TiH2 is a metal (E_g = 0 eV). Another example is Ti0.77Ge0.23O2, with a bandgap of 3.03 eV. Consider Zr0.2Ti0.8S3, which has a bandgap of approximately 1.19 eV. For Nb0.1Ti0.9, the bandgap is zero. CoTiO3 is a semiconductor whose bandgap is approximately 2.25 eV. How wide is the bandgap in Sr3Ti2O7? It's 3.2 eV.